[measured] YZn (Pm-3m): elastic constant C12 = 46 GPa
[measured] RbI (Fm-3m): elastic constant C12 = 3.4 GPa
[measured] BN (F-43m): elastic constant C12 = 190 GPa
[measured] GaN (F-43m, film, 515 nm, 295 K): elastic constant C12 = 149 GPa
[measured] Mg2Si (Fm-3m): elastic constant C12 = 22 GPa
[measured] Ta0.36W0.64 (Im-3m, 298 K): elastic constant C12 = 187 GPa
[measured] Bi2Fe4O9 (Pbam, 295 K): elastic constant C12 = 64 GPa
[measured] MnAs (P63/mmc): elastic constant C12 = 13 GPa
[measured] PbMg0.333Nb0.667O3 (Pm-3m, cubic perovskite, 300 K): elastic constant C12 = 76 GPa
[measured] Mo3Sb7 (Im-3m, cubic, 300 K): elastic constant C12 = 83 GPa
[measured] Y3Ga5O12 (Ia-3d): elastic constant C12 = 117 GPa
[measured] EuTiO3 (Pm-3m, at 288 K, by resonant ultrasound spectroscopy, on a single crystal): elastic constant C12 = 107 GPa